RhAs2 is a semiconductor whose bandgap is around 1.15 eV. What is the bandgap of LaRhSn? It has none, as it is a metal. CeB2Rh2C is a metal ($E_g$ = 0 eV). RhTh has no bandgap: it is a metal. What is the bandgap of LiRh? It has none, as it is a metal. The bandgap of B4NdRh4 is 0 eV, as it is metallic.